Band gap
- Na6CdS4: 2.92 eV
- CdSe: 1.74 eV
- CdGa2Se4: 2.43 eV
- Li2CdGeS4: 3.15 eV
- Cd3In2Te6: 1.16 eV
- Zn0.1Cd0.9Te0.1S0.9: 2.16 eV